{"formula": "Ca3Be2P4H10O20 (P-1)", "source": "lab-measured", "unit cell": "9.9 Å³ per atom"}
{"formula": "HoNiSb (F-43m, powder)", "source": "lab-measured", "unit cell": "a = 6.26 Å"}
{"formula": "V2PO5 (C2/c, 300 K)", "source": "lab-measured", "unit cell": "a = 7.57 Å, b = 7.57 Å, c = 7.23 Å"}
{"formula": "Ba2ErTaO6 (Fm-3m)", "source": "lab-measured", "unit cell": "a = 8.42 Å"}
{"formula": "MoAs2 (C2/m, monoclinic)", "source": "lab-measured", "unit cell": "a = 9.06 Å, c = 7.72 Å"}
{"formula": "CrPSe3 (C2/m, powder, 295 K)", "source": "lab-measured", "unit cell": "a = 6.15 Å, b = 10.61 Å, c = 6.68 Å"}
{"formula": "Li4Ca3Si2N6 (C2/m, 295 K)", "source": "lab-measured", "unit cell": "b = 9.7 Å"}
{"formula": "ErMgNi4 (F-43m, powder)", "source": "lab-measured", "unit cell": "a = 6.96 Å"}